compound	linear thermal expansion coefficient (measured) [10⁻⁶/K]
Ba(BO2)2 (R-3c, powder, along c, 293 to 973 K)	28
Ir2Si (Pnma, powder, 298 to 1373 K)	9.4
CaCO3 (Pnma, powder, 298 to 750 K)	24
Ca2Sb2O7 (Imma, powder, 298 to 1273 K)	9.1